Europous oxide is a semiconductor with a band gap of around 1.12 eV.

Another example is sodium metabismuthate, with a band gap of approximately 2.6 eV.

What is the band gap of Sb4Br2O5? It is approximately 3.4 eV.

Lead oxymolybdate has a wider band gap (4.25 eV) than LiTa3(Bi2O7)2 (3.5 eV).

The valence and conduction bands of Bi4B2O9 are separated by approximately 3.02 eV.